Niobium carbide is a metallic conductor, and has no bandgap.

With a bandgap of approximately 1.3 eV, Cu(NCS)2 is a semiconductor.

Ni(CN)2 is a semiconductor with a bandgap of 2.0 eV.

Cerium nickel borocarbide (CeNi2B2C) is a metallic conductor, and has no bandgap.